Measured properties

composition & method & unit cell \\
\hline
MoS2 (R3m) & experiment & a = 3.16 Å, c = 18.45 Å, 17.73 Å³ per atom \\
HoCuMg2 (Pmma, polycrystal) & experiment & a = 13.506 Å, b = 3.737 Å, c = 13.785 Å \\
ZrP2H6O10 (P21) & experiment & 11.48 Å³ per atom \\
Cu2PO4F (C2/c) & experiment & 10.70 Å³ per atom \\
RbSO2F (P21/m) & experiment & b = 5.846 Å \\
LaAg0.54Au0.46Sb2 (P4/nmm, tetragonal ZrCuSi2-type) & experiment & a = 4.407 Å, c = 10.678 Å \\
CaIrSi3 (I4mm, powder, tetragonal, noncentrosymmetric CeRhSi3 type, 100 K) & experiment & a = 4.183 Å, c = 9.873 Å \\
LiCoO2 (R-3m, powder) & experiment & a = 2.813 Å, c = 14.063 Å \\
EuFWO4 (P-1) & experiment & a = 4.679 Å, b = 6.139 Å, c = 6.922 Å \\
SmFeO3 (Pnma, powder, 301 K) & experiment & a = 5.599 Å \\
ThIr5 (P6/mmm) & experiment & a = 5.315 Å, c = 4.288 Å, 17.48 Å³ per atom \\
La3AuGeS7 (P63, 100 K) & experiment & a = 10.39 Å, c = 5.885 Å \\
Rb2ThF6 (P-62m) & experiment & a = 6.85 Å, c = 3.83 Å, 17.29 Å³ per atom \\
Ti2.576Al1.364Si0.06 (P63/mmc) & experiment & a = 5.776 Å, c = 4.635 Å \\
NdAsO4 (I41/a) & experiment & a = 5.105 Å \\
Fe1.9Co0.1MnSi (Fm-3m, L2_1 full Heusler, 300 K) & experiment & a = 5.663 Å \\
CuSnF6 (P-1) & experiment & 13.44 Å³ per atom \\
Na3BO3 (P21/c) & experiment & 12.18 Å³ per atom \\
Cs2Cr4O13 (P21/c, 293 K) & experiment & 18.00 Å³ per atom \\
AlAsH4O6 (Pbca, 298 K) & experiment & a = 8.822 Å, b = 9.825 Å, c = 10.116 Å, 9.13 Å³ per atom \\
Bi2SeO2 (I4/mmm) & experiment & a = 3.891 Å, c = 12.21 Å \\
NiS1.53Se0.47 (Pa-3, 12 K) & experiment & a = 5.729 Å \\
Sn0.891In0.109S (Pnma, film) & experiment & a = 11.158 Å \\
Co2.4Mn0.6O4 (Fd-3m, cubic spinel) & experiment & a = 8.181 Å \\
UFe3B2 (P6/mmm) & experiment & a = 5.049 Å, c = 3 Å \\
Zn3H10C2S4N2O12 (C2/c, 296 K) & experiment & 10.87 Å³ per atom \\
C9H11NO3 (P1, 173 K) & experiment & a = 4.801 Å, b = 6.552 Å, c = 7.505 Å \\
Os6C19SO19 (P-1) & experiment & 16.49 Å³ per atom \\
LaPtSi (I41md, powder) & experiment & a = 4.247 Å, c = 14.521 Å \\
LiFe3(CoO4)2 (Fd-3m) & experiment & a = 8.328 Å \\
AgBiSe2 (Fm-3m, 298 K) & experiment & a = 5.832 Å \\
Cu2GeSe3 (Imm2, polycrystal, 295 K) & experiment & a = 11.854 Å, b = 3.954 Å, c = 5.489 Å \\